Another example is Ba2ZnTeO6, with a forbidden gap of 3.52 eV.

The forbidden gap in BaHgSe2 amounts to around 1.56 eV.